Table 7. Gap of some solids
Material	$E_g$ (eV)
Y3Pt4Ge13	0
Pt2Si2Y	0
UPt4Ir	0
PtNb	0
PtTi3	0
CaPtSi3	0